How wide is the band gap in V2Zn3O8? It's 2.96 eV. With a band gap of about 2.4 eV, BiZn2VO6 is a semiconductor. Ti0.993V0.007O2 is known to have a band gap of about 3.18 eV. LaNb3O9 is known to have a band gap of 3.22 eV. V6O13 possesses a band gap of 0.12 eV. The accepted value for the band gap of Ba3Sc2Cu2Se2O5 is 3.09 eV. Lu2SiO5 is an insulator whose band gap is about 6.6 eV. The accepted value for the band gap of LaTiO3 is 0.2 eV. The band gap of Ba2PbO4 (1.7 eV) is narrower than that of Gd2O3 (5.3 eV).